Band gap
- LiAlSe2: 3.6 eV
- LiInS2: 3.57 eV
- LiLaSiS4: 3.71 eV
- Li2Nd2Ti3O10: 3.65 eV